Na2KSb has an energy gap of around 1.0 eV.

What is the energy gap of NaI? It is 5.9 eV.

It takes around 3.12 eV to lift an electron across the energy gap of Na2SrSnS4.

NaSbTe2's energy gap is 0.47 eV.